The bandgap is 1.4 eV for Ba2BiInSe5, 0 eV for Zr3Bi, 1.63 eV for BiSI, 0.14 eV for BiI, 0.27 eV for Bi2Se3, 1.79 eV for BiOI, 0 eV for Ca3Pd4Bi8, 0 eV for EuFBiS2, 2.04 eV for KBiO3 and 2.75 eV for Bi2GaNbO7.